Values from experiment

[lab-measured] Sm3GaO6 (Cmc21): unit cell = a = 9.074 Å, b = 11.407 Å, c = 5.518 Å, 14.28 Å³ per atom